compound & method & magnetic order \\
\hline
Ce2O3 (P-3m1, at about 2 K, by muon spin rotation and neutrons, on a polycrystal) & experiment & antiferromagnetic \\
EuTe (Fm-3m, in a type II pattern, with ferromagnetic (111) planes, at low temperature) & experiment & antiferromagnetic \\